Laboratory data

Al2SiO5 (P-1): Linear compressibility of the mean Al-O bond length in kyanite's Al3 octahedron, 0 to 4.56 GPa (positive means shortening under pressure) | lab-measured | value 1.49 1e-3 1/GPa
AuI (P42/ncm, powder, 295 K): Linear compressibility of the c axis (normal to the layers) of tetragonal AuI, -(1/c) dc/dP at ambient pressure and room temperature, from compression up to 3.3 GPa in a diamond-anvil cell (pressure, not biaxial strain); positive means c shrinks under pressure | lab-measured | value 9.76 1e-3 1/GPa
YNi2B2C (I4/mmm, 295 K): Linear compressibility along the c axis, -(1/c) dc/dP, at room temperature, from lattice parameters measured up to 12 GPa (positive means that c shrinks under pressure) | lab-measured | value 2.2 1e-3 1/GPa
NiWO4 (P2/c, powder): Linear compressibility -(1/b)db/dP of wolframite NiWO4 along the monoclinic b axis, its most compressible direction, from diffraction up to about 20 GPa (positive: the axis shortens under pressure) | lab-measured | value 2.6 1e-3 1/GPa
CaMg(CO3)2 (R-3, powder, along a, 873 K): Mean linear compressibility of the hexagonal a axis at 873 K, -(1/a0) da/dP, from a linear fit up to about 7 GPa. Positive means that a shrinks under pressure | lab-measured | value 2.5 1e-3 1/GPa
ZnCO3 (R-3c, powder): Mean volume compressibility, -(ΔV/V0)/ΔP, from a linear fit under hydrostatic pressure from 0 to about 8 GPa at room temperature; positive means that the cell shrinks (first of two runs) | lab-measured | value 7.18 1e-3 1/GPa
Ga2HgS4 (I-4, powder): Linear compressibility of the c axis of HgGa2S4 under hydrostatic pressure, -(1/c)(dc/dP) at zero pressure and room temperature, from data below 10 GPa (positive: the axis shortens under pressure) | lab-measured | value 5.3 1e-3 1/GPa